The band gap is 2.23 eV for GeSnS3, 0 eV for LaPt2Ge2, 1.07 eV for Cu2GeS0.6Se2.4 and 2.28 eV for CsBiGeS4.